Laboratory data

[experimental] BaNd2PtO5 (P-4b2): unit cell = a = 6.757 Å, c = 5.912 Å, 15.00 Å³ per atom